For Yb₃In₃Ge₂Au, the band gap is zero. Cu₂BaGeSe₄ is known to have a band gap of about 1.88 eV. Na₂Ga₂GeS₆ is known to have a band gap of 3.29 eV. UMn₂Ge₂ is a metal (Eg = 0 eV). SrGeOSe₂ possesses a band gap of approximately 3.16 eV. It takes about 3.39 eV to lift an electron across the band gap of SrMnGe₂O₆.